The band gap of ZrCo2Zn20 is 0 eV, as it is metallic.

MnFeCoGe has a band gap of 0 eV. It is a metal.

CoBi is metallic, so its band gap is 0 eV.

LaCo9Si4 is a metal (Eg = 0 eV).